Measured properties

composition, source, value [J/m2]
"TiO2 (P42/mnm, powder): Surface enthalpy of rutile TiO2: slope of excess enthalpy over the bulk against surface area (positive means the surface costs energy), averaged over the faces of a nanocrystalline powder rather than for one face, with adsorbed water subtracted as bulk liquid; uncertainty 0.2 J/m2", lab-measured, 2.2